Measured properties

According to lab measurements, Cu2CdGe0.9Sn0.1Se4 (Pmn21, 295 K) has a unit cell of a = 8.057 Å, b = 6.863 Å, c = 6.591 Å.
In the laboratory, NaAlSi2O6 (C2/c, 184 K) shows a unit cell of 10.03 Å³ per atom.
According to lab measurements, EuCl2 (Pnma) has a unit cell of a = 7.51 Å, b = 4.5 Å, c = 8.93 Å.
According to lab measurements, SrCo2As2 (I4/mmm) has a unit cell of a = 3.955 Å.
In the laboratory, Sr3MgPtO6 (R-3c, 293 K) shows a unit cell of a = 9.643 Å, c = 11.111 Å, 13.56 Å³ per atom.
In the laboratory, C12H8AgClN2 (C2, 296 K) shows a unit cell of 11.08 Å³ per atom.
In the laboratory, FeP4C4O10 (P21/c, 223 K) shows a unit cell of 15.80 Å³ per atom.
According to lab measurements, Fe2.02V0.98Al (Fm-3m, 50 K) has a unit cell of a = 5.752 Å.
According to lab measurements, EuRu2As2 (I4/mmm, polycrystal) has a unit cell of a = 4.172 Å, c = 10.778 Å.
According to lab measurements, C45H27EuO6 (R3, 298 K) has a unit cell of a = 28.095 Å, c = 3.714 Å, 10.71 Å³ per atom.
According to lab measurements, BaLaFeO4 (I4/mmm) has a unit cell of a = 3.921 Å, c = 13.175 Å.
According to lab measurements, Ge (Fd-3m, 298 K) has a unit cell of a = 5.657 Å, 22.64 Å³ per atom.